barium metaniobate (BaNb2O6)
Band gap: 3.77 eV

KTa0.5Nb0.5O3
Band gap: 3.6 eV

NbBe12
Band gap: 0 eV

Na2Nb4O11
Band gap: 3.6 eV